| Compound | Gap (eV) |
|---|---|
| Ta4Pd3Te16 | 0 |
| Ta3Pb | 0 |
| LiNb0.94Ta0.06O3 | 3.87 |
| Zn3Ta2O8 | 4.5 |
| LiNb0.55Ta0.45O3 | 3.97 |
| RbNdTa2O7 | 4.54 |
| tantalum monophosphide (TaP) | 0 |
| tantalum diboride (TaB2) | 0 |
| tantala (Ta2O5) | 4.0 |
| TlTaS3 | 0.78 |